The band gap of Ba₂YTaO₆ is about 4.6 eV.

BaBiTe₃ is a narrow-gap material. Its band gap is 0.26 eV.